Measured properties

C5H8O4N4 (Cc, 100 K) by measurement -> unit cell 9.37 Å³ per atom
Ca4.45Sr0.55Ir3O12 (P-62m) by measurement -> unit cell a = 9.456 Å, c = 3.205 Å
CaAlSiO4F (C2/c) by measurement -> unit cell 10.75 Å³ per atom
H4C6BrNO (P21, 100 K) by measurement -> unit cell 11.84 Å³ per atom
AlNi0.6Cu0.4 (Pm-3m) by measurement -> unit cell a = 2.907 Å
Ni0.2Cu0.8Co2S4 (Fd-3m, nanostructure) by measurement -> unit cell a = 9.439 Å
Fe3B7O13(OH) (R3c, powder, trigonal boracite, 9 K) by measurement -> unit cell a = 8.561 Å, c = 21.062 Å
CsYbP2O7 (P21/c) by measurement -> unit cell 16.20 Å³ per atom
USbSe (P4/nmm) by measurement -> unit cell a = 4.173 Å, c = 8.681 Å, 25.20 Å³ per atom
Cs2P3 (Fmmm) by measurement -> unit cell b = 9.972 Å
H4C3N (P21/c, 183 K) by measurement -> unit cell 9.22 Å³ per atom
YPd2Pb (Fm-3m) by measurement -> unit cell a = 6.74 Å